It takes 3.1 eV to lift an electron across the band gap of Na2ZnSnS4.

What is the band gap of Ni3ZnN? It has none, as it is a metal.

For Ag0.25Zn0.75, the band gap is zero.

Another example is zinc monoarsenide (ZnAs), with a band gap of 0.9 eV.